K2V3O8 ($E_g$ = 0.5 eV) is a semiconductor.

VC is a metal, with no band gap.

What is the band gap of VAl3? It has none, as it is a metal.

V3Pb has no band gap: it is a metal.

What is the band gap of RhV3? It has none, as it is a metal.

What is the band gap of Sr2V2O7? It is about 2.97 eV.